{"formula": "ZnFe2O4 (Fd-3m)", "source": "lab-measured", "unit cell": "a = 8.35 Å, 10.40 Å³ per atom"}
{"formula": "Ag2P2PbO7 (P-1)", "source": "lab-measured", "unit cell": "a = 5.502 Å, b = 7.008 Å, c = 10.018 Å"}
{"formula": "Eu2AgSi3 (Fddd)", "source": "lab-measured", "unit cell": "b = 14.585 Å"}
{"formula": "CeAg6N9O27 (R-3c, 293 K)", "source": "lab-measured", "unit cell": "a = 16.402 Å, c = 14.573 Å, 13.16 Å³ per atom"}
{"formula": "RbNbO3 (Amm2, orthorhombic perovskite, 293 K)", "source": "lab-measured", "unit cell": "a = 3.994 Å, b = 5.822 Å, c = 5.865 Å"}
{"formula": "Bi2YO4Cl (P4/mmm, powder)", "source": "lab-measured", "unit cell": "a = 3.85 Å, c = 8.884 Å"}
{"formula": "BaNiO3 (P63/mmc, powder, 2H hexagonal perovskite, 300 K)", "source": "lab-measured", "unit cell": "a = 5.64 Å, c = 4.81 Å"}
{"formula": "Cs2NaBiF6 (Fm-3m)", "source": "lab-measured", "unit cell": "a = 9.19 Å, 19.40 Å³ per atom"}
{"formula": "W6CCl15 (P21/c, 293 K)", "source": "lab-measured", "unit cell": "22.71 Å³ per atom"}
{"formula": "TaCu3S4 (P-43m, powder)", "source": "lab-measured", "unit cell": "a = 5.519 Å"}
{"formula": "FeCu2SnS4 (I-42m, polycrystal)", "source": "lab-measured", "unit cell": "a = 5.441 Å, c = 10.72 Å"}
{"formula": "C7H8S2 (P-1, 293 K)", "source": "lab-measured", "unit cell": "10.52 Å³ per atom"}